Cs₄CuSb₂Cl₁₂ is characterized by a band gap of 1.0 eV.

For ScCuCa0.05O2, Eg = 3.93 eV.